composition	value (measured) [muB]
Cr2TeO6 (P42/mnm, 4.2 K): Ordered magnetic moment per Cr3+ ion in the collinear antiferromagnetic state of Cr2TeO6 at 4.2 K (magnetic cell equal to the chemical cell, spins in the basal plane)	2.45